BaSiN2's band gap is about 4.1 eV. UPd2Si2 has a band gap of 0 eV. It is a metal. The conduction band of potassium fluorosilicate (K2SiF6) lies 9.6 eV above its valence band. The conduction band of SiC (α) lies 3.0 eV above its valence band. What is the band gap of SrAuSi3? It has none, as it is a metal. Mn0.47Zn0.53SiN2 has a 3.8 eV band gap. LaN5Si3 (E_g = 4.5 eV) is a wide-gap material. Fe3Sc2Si5 is metallic, so its band gap is 0 eV. Another example is osmium sesquisilicide, with a band gap of around 2.3 eV. Lanthanum disilicide has a band gap of 0 eV. It is a metal.